Measured properties

[lab-measured] Na4NpO5 (I4/m, polycrystal, 298.15 K): heat capacity = 219 J/(mol K)
[lab-measured] SiO2 (C2/c, 298.15 K): heat capacity = 45.45 J/(mol K)
[lab-measured] Mg (P63/mmc, 298.15 K): heat capacity = 24.78 J/(mol K)
[lab-measured] NbO2 (I41/a, 298.15 K): heat capacity = 57.51 J/(mol K)
[lab-measured] NaY0.99Er0.01W2O8 (I-4, 300 K): heat capacity = 235.3 J/(mol K)
[lab-measured] I2 (Cmce, 298.15 K): heat capacity = 54.4 J/(mol K)
[lab-measured] Ni(HO)2 (P-3m1, 298.15 K): heat capacity = 82 J/(mol K)
[lab-measured] CaCO3 (R-3c, 298.15 K): heat capacity = 83.5 J/(mol K)
[lab-measured] AlBr3 (P21/c, 298.15 K): heat capacity = 100.6 J/(mol K)
[lab-measured] Ga (Cmce, 298.15 K): heat capacity = 26.1 J/(mol K)
[lab-measured] KSCN (Pbcm, 298.15 K): heat capacity = 88.48 J/(mol K)
[lab-measured] LiOH (P4/nmm, 298.15 K): heat capacity = 49.71 J/(mol K)
[lab-measured] LiOH (P4/nmm, 298.15 K): heat capacity = 49.59 J/(mol K)
[lab-measured] CsClO4 (Pnma, 298.15 K): heat capacity = 108.3 J/(mol K)
[lab-measured] ZnCO3 (R-3c, 298.15 K): heat capacity = 80.05 J/(mol K)
[lab-measured] RbI (Fm-3m, 298.15 K): heat capacity = 53.2 J/(mol K)